NdHfO₂N is a wide-gap material with a gap of about 3.4 eV. Nd₂Hf₂O₇ has a gap of 5.0 eV. Hf₂Rh is a metallic conductor, and has no gap. HfNCl ($E_g$ = 3.5 eV) is a wide-gap material.